nickel(II) sulfide (NiS)
Band gap: 0.15 eV

nickel oxide
Band gap: 3.85 eV

EuNiGe3
Band gap: 0 eV

nickel fluoride
Band gap: 9.0 eV

nickel disulphide (NiS2)
Band gap: 0.27 eV

La6Ni6P17
Band gap: 0 eV